Some typical values of the band gap are 2.7 eV for Mg0.375Mn0.625GeN2, 0 eV for CeMgZn₂, 3.6 eV for Mg0.457Mn0.543SiN2 and 0 eV for TlMg.